Some typical values of the band gap are 0 eV for YbNi2Ge2, 0 eV for YbAgCu4, 2.34 eV for KYbSiS4, 0 eV for Yb2Ni12As7, 3.21 eV for Zn2NCl, 2.63 eV for CsZnErSe3, 3.66 eV for Sr2ZnO2Cl2, 3.8 eV for Mn0.47Zn0.53SiN2, 2.04 eV for Cu1.97Zn0.98Ge0.09Si0.93Se4 and 3.63 eV for SrZnGeS4.